Laboratory data

In the laboratory, ZnAl2O4 (Fd-3m, polycrystal) shows a bulk modulus of 211 GPa.
In the laboratory, CeB6 (Pm-3m, powder, simple cubic hexaboride, 15 K) shows a bulk modulus of 167 GPa.
In the laboratory, B (R-3m, alpha-B, rhombohedral) shows a bulk modulus of 224 GPa.
In the laboratory, Na2OsO4 (P-62m, powder, hexagonal, 300 K) shows a bulk modulus of 42.8 GPa.
According to lab measurements, SnO2 (Pa-3, powder) has a bulk modulus of 252 GPa.
In the laboratory, PbBiO2I (I4/mmm, powder, tetragonal Sillen X, 300 K) shows a bulk modulus of 43 GPa.
According to lab measurements, Li2S (Fm-3m) has a bulk modulus of 41 GPa.
According to lab measurements, Tl (P63/mmc, powder, 295 K) has a bulk modulus of 31 GPa.
In the laboratory, Cd (P63/mmc) shows a bulk modulus of 46 GPa.
According to lab measurements, NaMgF3 (Pnma) has a bulk modulus of 75.6 GPa.
In the laboratory, Zn(CN)2 (Pn-3m, powder) shows a bulk modulus of 36.9 GPa.
According to lab measurements, Ca3Al2(SiO4)3 (Ia-3d) has a bulk modulus of 167 GPa.
According to lab measurements, Mn3.019Sn0.981 (P63/mmc, 300 K) has a bulk modulus of 64.5 GPa.
In the laboratory, CrOCl (Pmmn, orthorhombic FeOCl-type layered ambient phase) shows a bulk modulus of 29 GPa.
According to lab measurements, AmO2 (Fm-3m) has a bulk modulus of 205 GPa.
According to lab measurements, Nb3Ga (Pm-3n, powder) has a bulk modulus of 198 GPa.
According to lab measurements, Ir5B4 (I41/a, powder) has a bulk modulus of 310 GPa.
In the laboratory, Cd(InS2)2 (Fd-3m, powder) shows a bulk modulus of 78 GPa.
According to lab measurements, LiF (Fm-3m, 4.2 K) has a bulk modulus of 69.9 GPa.
In the laboratory, La(FeSb3)4 (Im-3, polycrystal) shows a bulk modulus of 88.9 GPa.
In the laboratory, ThGeO4 (I41/a, powder) shows a bulk modulus of 186 GPa.
In the laboratory, Ga6Te10Pb (P3121, polycrystal, 98% dense, 298 K) shows a bulk modulus of 20.6 GPa.
In the laboratory, B2W (P63/mmc, powder) shows a bulk modulus of 349 GPa.
In the laboratory, Pb (Fm-3m, fcc (cF4), 300 K) shows a bulk modulus of 41.9 GPa.